Measured properties

Li (Im-3m): Approximate heat absorbed when Li's low-temperature close-packed martensite reverts to bcc at ambient pressure, H(bcc) minus H(martensite), deduced with some assumptions; the source calls the martensite hexagonal close-packed, and later work indexes it as faulted 9R (R-3m) by measurement -> value 14 cal/g atom